Table 3. Bandgap of some solids
Material	E_g (eV)
calcium pyroniobate	4.3
nickel phosphate	4.74